RuBe2 is a metallic conductor, and has no band gap. What is the band gap of Ru7B3? It has none, as it is a metal. YRuO3 is a narrow-gap material whose band gap is 0.07 eV. The conduction band of praseodymium ruthenate (Pr2Ru2O7) lies around 0.25 eV above its valence band. YRuB2 has a band gap of 0 eV. It is a metal. The band gap of LaRu2As2 is 0 eV, as it is metallic. For LaRuSn3, the band gap is zero. LaORuP is a metallic conductor, and has no band gap. Ru2Zr is a metal, with no band gap. Mo3Ru is a metallic conductor, and has no band gap.